In the laboratory, FeP (Pnma, against α-iron at room temperature, at 300 K, by Mössbauer spectroscopy, on a powder, for Fe) shows an isomer shift of 0.31 mm/s.
According to lab measurements, TiFe (Pm-3m, against α-iron, by Mössbauer spectroscopy, for Fe) has an isomer shift of -0.14 mm/s.